How wide is the gap in YNbO₄? It's approximately 4.4 eV. Consider Sr₅Nb₄O₁₅, which has a gap of 4.04 eV. SbNbO₄ is a wide-gap material whose gap is 3.1 eV. E_g(CaNbO₂N) = 2.0 eV.